Band gap
- Ga0.917In0.083As0.079Sb0.921: 0.62 eV
- InSbMoO6: 2.9 eV
- CdAlInS4: 3.2 eV
- Cd3In2Te6: 1.16 eV
- CeIn3: 0 eV
- Tl0.8In0.8Sn0.2Se2: 1.79 eV
- InSb2Se4Br: 1.35 eV
- CoIn8Y2: 0 eV
- CaPtIn2: 0 eV
- Ba2GdInSe5: 2.24 eV